Laboratory data

Experiments find that In2HgS4 (Fd-3m, optical transmission, 10 K) has a band gap of 1.7 eV.